V3Ge2 is a metallic conductor, and has no band gap.

Sr2V2O7 has a band gap of 2.97 eV.

V3N is a metal ($E_g$ = 0 eV).

Ca3V2O8 has a 3.55 eV band gap.

The conduction band of UO2 lies 2.1 eV above its valence band.

UCu5 is a metallic conductor, and has no band gap.

U is metallic, so its band gap is 0 eV.

URu4B4 has a band gap of 0 eV. It is a metal.

UPt4Au is a metallic conductor, and has no band gap.

UGe3 is a metallic conductor, and has no band gap.